Researchers measured CaCu3Ti4O12 (Im-3, by neutron diffraction) and found that its direction of the moments is along [111]. When BaMn2P2 (I4/mmm, down to 2 K, by magnetic susceptibility, on a single crystal) is measured, the direction of the moments is along c. When CuAs2O4 (P42/mbc, at 1.85 K, by magnetometry, on a single crystal) is measured, the direction of the moments is in the basal plane. Researchers measured TlFeSe2 (C2/m, by magnetic susceptibility, on a single crystal) and found that its direction of the moments is perpendicular to the 5.49 Å axis. Researchers measured CeCuGa3 (I4mm, at 1.7 K, by neutron diffraction, on a powder) and found that its direction of the moments is along [110]. Researchers measured CoH4(ClO)2 (C2/m) and found that its direction of the moments is along the 8.5 Å axis. When EuAl2Ge2 (P-3m1, at 6 K, by neutron diffraction, on a single crystal) is measured, the direction of the moments is in the basal plane. When Gd2Ti2O7 (Fd-3m, at a low temperature, by Mössbauer spectroscopy) is measured, the direction of the moments is perpendicular to each Gd site's local [111] axis.